CuAlSe2 is a semiconductor. Its band gap is approximately 2.67 eV.

The band gap of WSe2 is approximately 1.2 eV.

CaSe (Eg = 3.85 eV) is a wide-gap material.

It takes about 1.87 eV to lift an electron across the band gap of Pr4Se3O4.